| Material | $E_g$ (eV) |
|---|---|
| Cd0.99Be0.01Te | 1.53 |
| Cd0.95Mn0.05Te | 1.66 |
| cadmium germanium diphosphide | 1.8 |
| Cd0.89Mn0.11Te | 1.75 |
| Cd₃In₂Te₆ | 1.16 |
| Zn0.83Cd0.17Se | 2.49 |
| Li₂CdSnS₄ | 3.26 |
| Li₂CdSnSe₄ | 2.2 |
| Na₆Cd₇S₁₀ | 2.62 |
| elemental cadmium (Cd) | 0 |